Cs4MnSb2Cl12 has a 2.98 eV band gap.

The accepted value for the band gap of SbSBr is 2.22 eV.

Ga0.832In0.168As0.134Sb0.866 is characterized by a band gap of about 0.56 eV.

GaAs0.5Sb0.5 is a semiconductor with a band gap of about 0.81 eV.